Experimental results

compound & method & value [fraction of S sites] \\
\hline
CoS2 (Pa-3): Fraction x of S replaced by Se in Co(S1-xSex)2 at and above which ferromagnetism is lost and the crystal is an exchange-enhanced Pauli paramagnet (zero field, ambient pressure) & experiment & 0.12 \\